Table 8. Band gap of some solids
Material	Eg (eV)
AsSBr	2.5
As	0.3
CoAs2	0.35
La5As2S9Cl3	2.87
CaCsFe4As4	0
SrFe4As12	0